Experiment gives CeAuBi2 (P4/nmm, along c, at high temperatures, from a Curie–Weiss fit, on a single crystal) an effective paramagnetic moment of 2.55 μB.
Experiments find that Tm3Cu4Sn4 (C2/m, fitted above 100 K, from the magnetic susceptibility, on a polycrystal) has an effective paramagnetic moment of 7.44 μB.
Experiment gives HoTaO4 (P2/c, fitted from 50 to 300 K, from a Curie–Weiss fit, on a polycrystal) an effective paramagnetic moment of 10.66 μB.
Experiment gives CeRu4Sn6 (I-42m, fitted above 50 K, from a Curie–Weiss fit, on a polycrystal) an effective paramagnetic moment of 2.41 μB.